| Crystal | Band-gap energy (eV) |
|---|---|
| Sr2ZnCu2(SeO)2 | 2.16 |
| CsNdTa2O7 | 4.4 |
| arsenic(III) oxide (As2O3) | 4.0 |
| ZnBaOS | 3.9 |
| potassium trivanadate (KV3O8) | 1.91 |
| In2O3(ZnO)3 | 2.6 |
| Zn2BHO4 | 5.33 |
| Sb2PbO6 | 3.54 |
| Hg(CNO)2 | 4.4 |
| Cs4HgSe4HO0.5 | 1.7 |